Table 2. Band gap of some solids
Material	E_g (eV)
NdVO4 (zircon)	3.72
Bi1.5Sb0.5YO4Cl	2.1